formula, source, unit cell
"C8H10CoN4O6S2 (P-1, 300 K)", experimental, 10.1 Å³ per atom